The conduction band of Cu2HgSnS4 lies around 0.9 eV above its valence band. CuBiSeCl2 has a band gap of 1.33 eV. The band gap is 1.65 eV in Cu2MgSn3S8, against 1.4 eV in Ca3Cu2O4Cl2. For BaScCuS3, the band gap is about 2.06 eV. Cu3Pt is a metallic conductor, and has no band gap.